For EuPdIn, the band gap is zero.

The accepted value for the band gap of EuScCuS3 is 1.63 eV.

Eu3S4 is known to have a band gap of approximately 1.7 eV.

What is the band gap of EuRu4Sb12? It has none, as it is a metal.

Consider LiEuPSe4, which has a band gap of 2.0 eV.

EuPt4Ge12 has no band gap: it is a metal.

LiEuAsS3's band gap is 2.0 eV.

What is the band gap of EuFe2As2? It has none, as it is a metal.

EuCu3Fe4O12 is a narrow-gap material with a band gap of 0.12 eV.

The band gap of EuNiGe3 is 0 eV, as it is metallic.